The band gap is 2.0 eV for Ce2S3, 0 eV for CeSi, 3.05 eV for CeClO, 6.16 eV for Cs2NaY0.997Ce0.003Br6, 2.56 eV for Ce6Si4S17, 0 eV for CeCu2Si2, 0 eV for CeRuSi3, 0 eV for CeBRh3, 0.06 eV for CeFe2Al10 and 0 eV for Ce3PdIn11.